Energy gap
- TiSe₂: 0.08 eV
- PRuTi: 0 eV
- CeTiGe: 0 eV
- Sm₂Ti₂O₇: 3.5 eV
- Pb0.67La0.22TiO3: 3.26 eV
- CdTiO₃: 2.8 eV